It takes around 1.7 eV to lift an electron across the band gap of YVO3. Consider ScCuCa0.03O2, which has a band gap of approximately 3.9 eV.